Laboratory data

Task: give the experimental result for SiO2 (P41212, along c).
Answer: electronic permittivity 2.202